SrAl2O4 is known to have a band gap of 6.5 eV.

For SrY2O4, Eg = 6.1 eV.

Take the band gap of SrGeO3 (Pm-3m) to be 2.7 eV.

For Sr2Sb2Se3O2, Eg = 1.72 eV.